[experimental] TmInAg2 (Fm-3m): unit cell = a = 6.867 Å, 20.24 Å³ per atom
[experimental] Eu11Zn6As12 (C2/m, 200 K): unit cell = 25.09 Å³ per atom
[experimental] Nb3Rh0.7Au0.3 (Pm-3n): unit cell = a = 5.157 Å
[experimental] NbCo2Zn20 (Fd-3m, powder): unit cell = a = 13.822 Å
[experimental] MnGeO3 (Pbca): unit cell = a = 5.477 Å, b = 19.267 Å, c = 9.248 Å, 12.20 Å³ per atom
[experimental] C12H20N2O4 (P21/c, 180 K): unit cell = b = 5.713 Å
[experimental] Fe2H16S2O17 (P-1): unit cell = 9.30 Å³ per atom
[experimental] V2NiO6 (P-1): unit cell = 10.88 Å³ per atom
[experimental] LiTiPO5 (P-1): unit cell = 10.91 Å³ per atom
[experimental] Li1.2Mn0.54Ni0.13Co0.13O2 (R-3m, powder, layered rhombohedral LiMO2 type (hexagonal setting), hexagonal setting): unit cell = a = 2.85 Å, c = 14.23 Å
[experimental] LaAlO3 (R-3c, powder): unit cell = a = 5.365 Å, c = 13.111 Å
[experimental] Ce2O2S (P-3m1, powder): unit cell = c = 6.876 Å
[experimental] Na4IrRuO6 (C2/m): unit cell = a = 5.35 Å, b = 9.36 Å, c = 5.62 Å
[experimental] ZnFe2O4 (F-43m, cubic spinel, breathing pyrochlore, 100 K): unit cell = a = 8.438 Å
[experimental] TbInRh (P-62m): unit cell = a = 7.48 Å, c = 3.904 Å, 21.02 Å³ per atom
[experimental] PbS0.5Se0.5 (Fm-3m): unit cell = a = 6.031 Å